Ytterbium orthoaluminate (YbAlO₃) (Eg = 5.0 eV) is a wide-gap material.

The valence and conduction bands of Sn0.97Ni0.03O2 are separated by about 3.76 eV.